Measured properties

| composition | value [A], measured |
|---|---|
| TiC (Fm-3m): Radial displacement of the six Ti atoms around a carbon vacancy in TiC (positive is away from the vacancy), from a model of the EXAFS damping in carbon-deficient TiCx | 0.07 |
| FeSe (P63/mmc, (Pnma setting, 300 K): Lattice constant c (Pnma setting) of FeSe in the orthorhombic MnP-type structure, a distortion of the NiAs-type (P63/mmc) one, at 8.1 GPa and 300 K; the value itself, not a difference | 5.952 |
| CaSi2 (P-3m1): Lattice constant a of trigonal CaSi2 compressed by an applied pressure of 12.8 GPa (pressure, not biaxial strain; absolute value, which shrinks as pressure rises) | 3.7668 |
| GaN (P63mc, film): Er-N bond length of Er on the Ga site in GaN with under 0.4% Er: upper end of the reported range 2.14 to 2.23 A | 2.23 |